The forbidden gap is 3.1 eV in SbNbO4, against 1.15 eV in Sr3SbN.